Table 9. Forbidden gap of some solids
Material	E_g (eV)
Zn0.05Cd0.95S	2.48
CdP2	2.02
K6CdTe4	2.51
CdSe	1.74